The band gap is 2.7 eV in Hg₃Te₂Br₂, against 2.13 eV in indium monobromide (InBr).